With a forbidden gap of 2.02 eV, AgAlGeSe4 is a semiconductor. For Ag0.25Zn0.75, the forbidden gap is zero. Magnesium silver antimonide is known to have a forbidden gap of 0.16 eV. The forbidden gap of AgYSiS4 is 3.18 eV. Cs2BiAgBr6 has a 2.19 eV forbidden gap. Take the forbidden gap of Ag2GeS3 to be approximately 1.98 eV.